K2TiF6 (P-3m1, powder, trigonal) | lab-measured | highest zone-centre phonon 614 cm⁻¹
LiNH2 (I-4, powder, tetragonal lithium amide) | lab-measured | highest zone-centre phonon 3324 cm⁻¹
EuO (Fm-3m) | lab-measured | highest zone-centre phonon 199.3 cm⁻¹
Sr2VO4 (I4/mmm, ceramic, tetragonal K2NiF4-type, 13 K) | lab-measured | highest zone-centre phonon 612 cm⁻¹
Sb (R-3m, 7 K) | lab-measured | highest zone-centre phonon 155.8 cm⁻¹
YVO4 (I41/amd, powder) | lab-measured | highest zone-centre phonon 891 cm⁻¹
LiMnO2 (Pmmn, powder) | lab-measured | highest zone-centre phonon 657 cm⁻¹
Li4HN (I41/a, powder) | lab-measured | highest zone-centre phonon 775 cm⁻¹